NiWO₄ is a semiconductor. Its band gap is around 2.97 eV. OsW₂ has a band gap of 0 eV. It is a metal. The band gap of SnWO₄ (α) (1.7 eV) is narrower than that of LiLaMgWO₆ (3.7 eV). Another example is CsTaWO₆, with a band gap of approximately 3.5 eV. CsHf0.5W1.5O6 is characterized by a band gap of around 3.5 eV.